For Fe₂SiSe₄, $E_g$ = 0.66 eV.

The band gap of CsFe₂As₂ is 0 eV, as it is metallic.

Hf₃Fe(CuS₄)₂'s band gap is approximately 0.22 eV.

Al₂(FeSi)₃ is known to have a band gap of around 0.18 eV.

Ca₂FeClO₃ has a band gap of approximately 2.19 eV.

FeTa₃S₆ has no band gap: it is a metal.